Laboratory data

Si (Fd-3m, diamond): zone-centre optical phonon, linear term of quadratic fit | lab-measured | value 0.52 cm-1/kbar
Mg2SiO4 (Pnma, 291 K): Shift of forsterite's 826 cm-1 Ag Raman mode (Si-O stretch) per kbar of hydrostatic pressure at 291 K; positive means the frequency rises | lab-measured | value 0.307 cm-1/kbar
Mg2SiO4 (Pnma, olivine, 291 K): Ag Raman mode at 856 cm-1, 0-85 kbar | lab-measured | value 0.285 cm-1/kbar